Another example is MnF₂, with a band gap of approximately 9.0 eV. La₂Mn₂Se₂O₃ is a semiconductor whose band gap is 1.38 eV. MgTi₂O₅ (Eg = 3.6 eV) is a wide-gap material. Another example is Mg₂GeSe₄, with a band gap of 2.02 eV.